For NaH4C3N3O4, the energy gap is about 5.06 eV. CeRuSiH has an energy gap of 0 eV. It is a metal. The valence and conduction bands of SiHO0.14 are separated by 2.47 eV. C24H66N6O3Bi3I17 possesses an energy gap of around 1.59 eV.